The forbidden gap of KCu4Se3 is 0 eV, as it is metallic. Take the forbidden gap of KGd(WO4)2 to be 4.3 eV.